Reported measurements

composition	unit cell (lab-measured)
Sr2ZnGe2S6O (P-421m, powder, 295 K)	a = 9.43 Å, c = 6.18 Å